Ag2BaSiSe4 ($E_g$ = 1.83 eV) is a semiconductor.

Ag3AuSe2 is a semiconductor. Its band gap is around 0.9 eV.

CeAgSb2 is a metal, with no band gap.

For KAg3Se2, the band gap is 1.0 eV.

The band gap of AgTh2 is 0 eV, as it is metallic.

The accepted value for the band gap of AgBiSeO is 0.95 eV.